Reported measurements

Experiment gives Ta (Im-3m, by ultrasound up to 0.5 GPa) a pressure derivative of the bulk modulus of 3.83.

Experiment gives VO2 (P21/c, give or take 1, at room temperature, by x-ray diffraction under pressure, on a single crystal) a pressure derivative of the bulk modulus of 7.

Experiment gives NbN (P63/mmc, at room temperature, by ultrasonic interferometry, on a polycrystal) a pressure derivative of the bulk modulus of 3.81.

Experiment gives ThC (Fm-3m, in a medium that was not quite hydrostatic, at 300 K, by x-ray diffraction under pressure, on a powder of about ThC₀.₉₅) a pressure derivative of the bulk modulus of 4.6.

Experiment gives RuBr3 (Pmmn, at room temperature, by high-pressure x-ray diffraction, on a powder) a pressure derivative of the bulk modulus of 6.5.